Researchers measured Na3Hg2 (P42/mnm, powder) and found that its formation enthalpy is -94.12 kJ/mol.
When MnTe (P63/mmc, powder, 298 K) is measured, the formation enthalpy is -108.7 kJ/mol.
Researchers measured PuAl4 (Imma) and found that its formation enthalpy is -180.8 kJ/mol.
Researchers measured CaF2 (Fm-3m) and found that its formation enthalpy is -1228 kJ/mol.